Reported measurements

compound & method & value [K] \\
\hline
Cr3Te4 (C2/m, powder): Curie temperature, below which the Cr spins order ferromagnetically & experiment & 329 \\
Sr2CuWO6 (I4/m, powder): Néel temperature (three-dimensional long-range antiferromagnetic order) of unsubstituted Sr2CuWO6 (Ba fraction x = 0), against 28 K with all Sr replaced by Ba & experiment & 24 \\
Mo (Im-3m): Kondo temperature of dilute Co impurities in bcc Mo, below which the Co local moment is screened by the conduction electrons (not a magnetic ordering temperature), from the resistivity; uncertainty 2 K & experiment & 46 \\
Nb2CS (P63/mmc): Superconducting transition temperature of carbon-deficient Nb2SC0.9 (10% of the C sites vacant); the temperature itself, not a shift & experiment & 5 \\
LiNbO3 (R3c): Ferroelectric Curie temperature of congruent LiTaO3 (all Nb replaced by Ta) & experiment & 873 \\
NaFeO2 (R-3m, powder): temperature below which the incommensurate antiferromagnetic order gives way to the commensurate collinear antiferromagnetic ground state & experiment & 5 \\
LaGaO3 (R-3c, powder): Temperature of the first-order structural transition from the orthorhombic (Pbnm, below) to the rhombohedral (R-3c, above) phase of LaGaO3 with 0.001% Mn on the Ga site, the nearly undoped reference; it rises only slightly, to 420.55 K, with 0.5% Mn & experiment & 420.1 \\
CuGeO3 (Pmma): Néel temperature (antiferromagnetic order) with 4% of Ge replaced by Si; no spin-Peierls transition seen & experiment & 4.5 \\
SrFeO3 (Pm-3m): Ferromagnetic Curie temperature (approximate) with 20% of the Fe in SrFeO3 replaced by Co; the undoped host is antiferromagnetic & experiment & 270 \\
Zr(MnSn)6 (P6/mmm, powder): Néel temperature (collinear antiferromagnetic order) of ZrMn6Sn5.2In0.8, with In in place of 13.3% of the Sn; 580 K without In & experiment & 540 \\
Te2Mo (P21/m): Temperature of the first-order stacking transition from monoclinic 1T' (stable above) to orthorhombic Td (stable below) on cooling, with all the Mo of MoTe2 replaced by W, that is in WTe2 (249 K without W) & experiment & 613 \\
BaTiO3 (R3m, nanostructure): Ferroelectric Curie temperature (diffuse rhombohedral to cubic transition) of nanograined BaTiO3 with 10% of Ti replaced by Hf; lowered from 385 K in the undoped ceramic, partly by the 69 nm grain size & experiment & 340 \\
Cr (Im-3m): Néel temperature (commensurate antiferromagnetic order) of Cr with 14.2 at.% Fe, lowered from 311 K in pure Cr & experiment & 65 \\
La2CoMnO6 (P21/c, film, 15 nm): Ferromagnetic Curie temperature of a 15 nm thick Co-deficient (about La2Co0.8Mn1.2O6) film on LaAlO3(001), the same as that of a 4 nm film on that substrate & experiment & 232 \\
Mn2AlB2 (Cmmm, powder): Curie temperature (ordering of the ferromagnetic component) with 77.2% of the Mn replaced by Fe & experiment & 212.25 \\
YTiO3 (Pnma, film, 57 nm, (100) face): Ferromagnetic Curie temperature of a 57 nm thick (100) YTiO3 film on LaAlO3 (110), nearly the same as that of the bulk single crystal & experiment & 30 \\
AlNi (Pm-3m, polycrystal): Néel temperature of the antiferromagnetic component of B2 NiAl with 10% of the Al replaced by Mn (a ferromagnetic component coexists) & experiment & 26 \\
YB6 (Pm-3m): Energy splitting (barrier height, E/kB, positive) of the two-level system attributed to off-centre Y ions next to a single boron vacancy in YB6, in a crystal of composition Y0.945B5.811; not a vacancy formation energy & experiment & 51.4 \\
Mn3NiN (Pm-3m, film, 50 nm): Néel temperature (non-collinear antiferromagnetic order) of a (001) film shortened along [001] to c = 3.865 A by biaxial in-plane tension (+0.16%, inferred from c). The unstrained target has a = 3.8805 A and T_N = 235 K & experiment & 250 \\
Zr(MnGe)6 (P6/mmm, powder): Néel temperature (antiferromagnetic order) of undoped ZrMn6Ge6, the x = 0 end of the ZrMn6Ge6-xGax series & experiment & 640 \\
CuGeO3 (Pmma): Néel temperature (antiferromagnetic order) with 2.2% of Ge replaced by Si; no spin-Peierls transition seen & experiment & 5 \\
V2ZnO4 (I41/amd, powder): Antiferromagnetic ordering (Neel) temperature of ZnVCrO4, that is ZnV2O4 with half of the V replaced by Cr & experiment & 12.3 \\
Co2B (I4/mcm): Curie temperature of Co2B, below which the Co moments order ferromagnetically & experiment & 426 \\
YVO3 (Pnma): Neel temperature of YVO3, below which the paramagnet orders as a C-type antiferromagnet & experiment & 116 \\
EuS (Fm-3m, polycrystal): Neel temperature (approximate) of rock-salt EuS0.09Se0.91, i.e. EuS with 91% of the S replaced by Se; the order is antiferromagnetic, of the NNSS (up-up-down-down (111) planes) type, rather than ferromagnetic as in S-richer alloys & experiment & 4 \\
Sr3Ru2O7 (Ccce): Neel temperature (approximate) of the quasi-two-dimensional E-type antiferromagnetic order, moments along c, that appears when 3% of the Ru in Sr3Ru2O7 is replaced by Fe; the undoped crystal is paramagnetic & experiment & 40 \\
Ca(FeSb3)4 (Im-3): Curie-Weiss temperature of paramagnetic CaFe4Sb12; positive means the Fe-Fe interactions favour parallel spins. It is not an ordering temperature: no bulk order appears down to 2 K & experiment & 45 \\
Al(FeB)2 (Cmmm): Ferromagnetic Curie temperature (lower of two steps, the upper at 150 K) with Mn on 36% of the Fe sites; 275 K without Mn & experiment & 110 \\
CrO2 (P42/mnm): Fall in the ferromagnetic Curie temperature on adding 2 mol% V, relative to undoped CrO2 (positive means lower) & experiment & 20 \\
Na2Mn3Cl8 (R-3m, powder): Curie-Weiss temperature of the paramagnetic susceptibility (negative means net antiferromagnetic interactions between the Mn spins) & experiment & -4.6 \\
Nb3Sn (Pm-3n, film): Superconducting ordering temperature of a co-evaporated Nb3Sn film with 1.5 at% Ga, up from 17.8 K in the undoped film of the same series & experiment & 18 \\
LaAlO3 (R-3c): Temperature of the second-order transition from rhombohedral R-3c (ordered AlO6 octahedral rotations, stable below) to cubic Pm-3m (stable above) & experiment & 813 \\